| Crystal | Band gap (eV) |
|---|---|
| KHg₂ | 0 |
| HgIn₂Se₄ | 1.45 |